Band gap
- V₅Si₃: 0 eV
- V₃Sn: 0 eV
- Cu₃V₂O₈: 2.0 eV
- V₃Pt: 0 eV
- ScV0.2P0.8O4: 4.18 eV
- V₃PN: 0 eV
- ZrV₂: 0 eV
- V₆C₅: 0 eV
- Mg₂YVO₆: 2.9 eV
- RbVO₃: 3.1 eV